The valence and conduction bands of SnS0.1Se0.9 are separated by 0.86 eV. Gd₂SnSe₅ has a 1.7 eV bandgap. Eg(SnS0.3Se0.7) = 0.91 eV. LaS0.513Se0.487F is characterized by a bandgap of 2.35 eV. For HfS1.6Se0.4, Eg = 1.73 eV. Another example is CsH₃(SeO₃)₂, with a bandgap of 4.77 eV.